The bandgap of Cs2Sb2Sn3S10 is about 2.34 eV. The accepted value for the bandgap of Cs2CdGe3Se8 is 2.49 eV. E_g(cesium metavanadate (CsVO3)) = 3.1 eV. CsNbWO6 has a bandgap of about 3.5 eV. Cs2TiBr2I4 is a semiconductor. Its bandgap is 1.04 eV. What is the bandgap of CsTe2O6? It is approximately 1.36 eV. The conduction band of CsZnDyTe3 lies around 2.12 eV above its valence band. The valence and conduction bands of Cs3BAs2 are separated by 1.8 eV. The conduction band of caesium antimony bromide lies 2.36 eV above its valence band. Caesium bromide is an insulator whose bandgap is 7.3 eV.